Nb2Se3
Forbidden gap: 0 eV

Nb8Cu2O21
Forbidden gap: 1.65 eV

niobium dioxide (NbO2)
Forbidden gap: 0.88 eV

iron orthoniobate
Forbidden gap: 2.05 eV

niobium(V) chloride
Forbidden gap: 2.7 eV

gadolinium niobate (GdNbO4)
Forbidden gap: 4.93 eV

Nb0.6Ru0.4
Forbidden gap: 0 eV

Nb3Se5Cl7
Forbidden gap: 1.49 eV

Ba3LaNb3O12
Forbidden gap: 4.07 eV

bismuth calcium niobate
Forbidden gap: 3.46 eV